SrPb₃
Band gap: 0 eV

SrPdGe₃
Band gap: 0 eV

Sr₂WO₅
Band gap: 4.0 eV

SrP₂
Band gap: 1.3 eV

SrOs₄Sb₁₂
Band gap: 0 eV

Sr(SbO₃)₂
Band gap: 5.0 eV

BaTa₂O₆
Band gap: 4.1 eV

Cu₃TaSe₄
Band gap: 2.35 eV

NaTaO₃
Band gap: 4.0 eV

K₄Ce₂Ta₁₀O₃₀
Band gap: 2.3 eV